Consider La₂MnNiO₆, which has a band gap of approximately 1.4 eV. It takes approximately 2.34 eV to lift an electron across the band gap of Eu₂MnGe₂S₆O. Rb₂MnP₂Se₆ is characterized by a band gap of 2.41 eV. MnO₂ (β) has a band gap of about 0.26 eV.